Reported measurements

Measurements on In2O3 (Ia-3, for the 1s line, counted from the valence band's top, at room temperature, by x-ray photoemission, on a film, for O) yield a core-level binding energy of 527.28 eV. Measurements on GaPd (P213, for the 3d5/2 line, counted from the Fermi level, by x-ray photoemission, for Pd) yield a core-level binding energy of 336 eV. By experiment, one obtains for FeP (Pnma, for the 2p3/2 line, counted from the Fermi level, by x-ray photoemission, on a polycrystal, for P) a core-level binding energy of 129.3 eV.